For PRhTa, the bandgap is zero. As0.7P0.3 (Eg = 0.28 eV) is a narrow-gap material.